| Compound | E_g (eV) |
|---|---|
| K4Nb6O17 | 3.3 |
| Ba2WO5 | 3.9 |
| Ce2TeO2 | 2.1 |
| BiCuSeO | 0.8 |
| NaBrO3 | 4.85 |
| MgTiO3 | 3.7 |
| Sr5Nb4O15 | 4.04 |
| Dy2Mo2O7 | 0.17 |
| Sr3Sc2Cu2S2O5 | 3.14 |
| Cu2V2O7 | 2.2 |